Table 2. Band gap of some solids
Material	Eg (eV)
CdTeO3	3.9
Cs2CdGe3Se8	2.49
Cd0.9766Zn0.0234Te	1.51
CdTe	1.48
Cd3Se3O10	4.39
CdI2	3.5
Cd	0
Cd0.245Hg0.755Te	0.14
CdYb2S4	2.5
Cd4P2Cl3	2.21